AgInGeSe4 is a semiconductor whose band gap is 1.58 eV.

It takes 1.2 eV to lift an electron across the band gap of InCuSeS.

Pd2Se is metallic, so its band gap is 0 eV.

How wide is the band gap in GeS0.39Se0.61? It's 1.33 eV.

SnS1.62Se0.38 possesses a band gap of 1.79 eV.

Cs5P5Se12 is a semiconductor. Its band gap is 2.17 eV.

The valence and conduction bands of Tl2SnSe3 are separated by 1.3 eV.

Cobalt diselenide (CoSe2) is metallic, so its band gap is 0 eV.

The band gap of lanthanum(III) selenide (La2Se3) is approximately 2.3 eV.

Consider Cu2.10Zn1.02Ge0.77Si0.20Se4, which has a band gap of 1.41 eV.